Values from experiment

## BaTiO3 (R3m, powder): Temperature of the transition from rhombohedral to orthorhombic ferroelectric order in pure BaTiO3, the Sr-free reference of a Ba1-xSrxTiO3 series
Lab-measured results
value: -80 °C